LuGa₃
Band-gap energy: 0 eV

CuGaSe0.75Te1.25
Band-gap energy: 1.44 eV